Reported measurements

## V5Si3 (P63/mcm): Carbon content that stabilises hexagonal (P63/mcm) V5Si3 in place of the tetragonal (I4/mcm) form found without carbon; this is the lower end of the reported range of 0.1 to 0.2 wt.% C
Experimental results
value: 0.1 wt.% C